For HgSb4S8, the energy gap is about 1.68 eV. For Ga0.938In0.062As0.059Sb0.941, E_g = 0.64 eV. RuSb2 and Ga0.878In0.122As0.113Sb0.887 have energy gaps of 0.3 and 0.58 eV, respectively.